La2Co2Se2O3 is known to have a band gap of approximately 1.4 eV.

It takes about 2.46 eV to lift an electron across the band gap of Ba2CoWO6.

What is the band gap of CeCoSi? It has none, as it is a metal.

Lu2CoGa8 has no band gap: it is a metal.

Another example is cobalt diantimonide, with a band gap of 0.17 eV.

What is the band gap of SrCo2Al9? It has none, as it is a metal.

The conduction band of CoC2(SN)2 lies 3.2 eV above its valence band.

CoSn is metallic, so its band gap is 0 eV.

Another example is Co0.6Zn0.4Fe2O4, with a band gap of 1.32 eV.

Nickel cobalt sulphide (NiCo2S4) has a band gap of 0 eV. It is a metal.